Band gap
- Cu0.55Ag0.4InTe2: 0.89 eV
- KCuLa₂S₆: 2.4 eV